| Crystal | $E_g$ (eV) |
|---|---|
| Hg2TeBr3 | 2.03 |
| Hg2Cl2 | 3.5 |
| TlHgCl3 | 2.74 |
| Cd0.2995Hg0.7005Te | 0.23 |
| Hg3Se2Br2 | 2.22 |
| Hg0.85Mn0.15Se | 0.41 |
| Hg5In2Te8 | 0.7 |
| InHg | 0 |
| BaHgSe2 | 1.56 |
| Hg2Ta2O7 | 1.8 |